Nb₃Se₄ is metallic, so its forbidden gap is 0 eV. Take the forbidden gap of BYNO (Ba₂YNbO₆) to be 3.8 eV. NbN0.8 has no forbidden gap: it is a metal. For lithium niobate, the forbidden gap is 4.0 eV. AlNb₂ has a forbidden gap of 0 eV. It is a metal. The forbidden gap of Nb₂Se₃ is 0 eV, as it is metallic. For CuNbN₂, E_g = 1.3 eV. E_g(Nb₃Se₅Cl₇) = 1.49 eV. NbRh is a metallic conductor, and has no forbidden gap. The forbidden gap in Ag₂Nb₄O₁₁ amounts to approximately 3.1 eV.